| composition | value [1e-3 (relative volume change)], measured |
|---|---|
| Mn3GaN (Pm-3m, powder, 10 K): Spontaneous volume magnetostriction at 10 K: relative volume of the triangular antiferromagnetic state over that of the paramagnetic state extrapolated to the same temperature (positive means the ordered state is larger; 19.10e-3 is 1.91%) | 19.1 |